Samarium sesquioxide (Sm2O3) is a wide-gap material with a band gap of 5.0 eV. DyOBr exhibits a band gap of 5.41 eV. The accepted value for the band gap of uranous oxide (UO2) is 2.1 eV. Mercury oxide (HgO) exhibits a band gap of about 2.2 eV.